Band-gap energy
- Ba3In2O5Cu2S1.5Se0.5: 1.65 eV
- KBa2SnS4Cl: 2.3 eV
- barium triselenide (BaSe3): 1.6 eV
- Nb3Be2: 0 eV